Some typical values of the band gap are 2.2 eV for tin disulfide (SnS2), 1.0 eV for Cu3AsS3, 2.15 eV for CsCuTeS3, 3.61 eV for Li2In2SiS6, 5.5 eV for beryllium sulphide (BeS), 4.43 eV for BaGeOS2, 1.9 eV for BaMnSnS4, 1.88 eV for BaHf0.331Zr0.669S3, 2.35 eV for LaFS0.51Se0.49 and 1.45 eV for Cu2CdGeS0.8Se3.2.